Another example is Ba8Sn4S15, with a bandgap of approximately 2.31 eV.

With a bandgap of 2.05 eV, Mg2SnS4 is a semiconductor.

Pb7Sb8S19 is known to have a bandgap of approximately 1.4 eV.

With a bandgap of 1.9 eV, SnS1.6Se0.4 is a semiconductor.

For CdAg2(PS3)2, the bandgap is about 2.49 eV.

Take the bandgap of SrNdCuS3 to be about 1.94 eV.

The bandgap of InTlSnS4 is about 1.8 eV.

ZrSSe and mercury(II) sulfate have bandgaps of 1.46 and 4.13 eV, respectively.

The accepted value for the bandgap of Cu3GdS3 is 1.62 eV.